Nb0.1Ti0.9
Band gap: 0 eV

strontium pyroniobate (Sr2Nb2O7)
Band gap: 3.9 eV

niobium phosphide
Band gap: 0 eV

LaNb3O9
Band gap: 3.22 eV